What is the band gap of W₃Os? It has none, as it is a metal.

How wide is the band gap in LaWN₃? It's about 1.2 eV.

W₅Si₃ is a metallic conductor, and has no band gap.

CsIn0.33W1.67O6's band gap is 3.5 eV.

The band gap of W₅SiB₂ is 0 eV, as it is metallic.

The band gap in Cu₆GeWSe₈ amounts to 1.59 eV.

How wide is the band gap in CsZr0.5W1.5O6? It's about 3.5 eV.

Consider NaBi(WO₄)₂, which has a band gap of 3.47 eV.

Take the band gap of AgIn(WO₄)₂ to be about 3.12 eV.

Take the band gap of Bi₄MoWO₁₂ to be about 2.59 eV.